La2C2I2 is metallic, so its band gap is 0 eV.

The band gap in cesium hexaiodoplatinate amounts to about 1.3 eV.

The band gap is 2.1 eV in ferric iodate, against 1.65 eV in CsSnIBr2.

For thallium selenoiodide (Tl6SeI4), Eg = 1.86 eV.

What is the band gap of lithium iodide (LiI)? It is about 6.1 eV.